$E_g$(Li₂BaSnSe₄) = 2.18 eV. What is the band gap of Ag₈SnSe₆? It is 0.82 eV. HgEuGeSe₄ has a wider band gap (1.97 eV) than Tl₂GeSe₃ (1.7 eV). The accepted value for the band gap of LaS1.86Se0.14 is approximately 2.5 eV. For Rb₃Cu₈Se₆, the band gap is zero.